Some typical values of the bandgap are 1.12 eV for In8S2.82Te12.18, 2.13 eV for InBr, 1.69 eV for In1.6Ga0.4HgSe4, 0 eV for LaInPt, 1.45 eV for HgIn2Se4, 0 eV for Ce3PtIn11, 2.3 eV for Al0.9In1.1Se3, 0.15 eV for CuIr2S4, 0 eV for Ir3La7 and 1.2 eV for IrSi3As3.